Table 3. Band-gap energy of some solids
Material	E_g (eV)
CuNbO3 (monoclinic)	2.0
SrCu2O2	3.3
Cu0.75Ag0.2InTe2	0.93
Cu2ZnSiTe4	1.47
InCuSeS	1.2
CuGa0.25In0.75Se2	1.13